Going from Mg2Ge0.2Si0.8 to CaMgZnN2, the forbidden gap rises from 0.79 eV to 2.45 eV. The conduction band of LiLaMgWO6 lies around 3.7 eV above its valence band. The accepted value for the forbidden gap of MgSn(OH)6 is around 4.09 eV. LiMgBi is a narrow-gap material. Its forbidden gap is 0.4 eV. The forbidden gap of MgAlB4 is 0 eV, as it is metallic.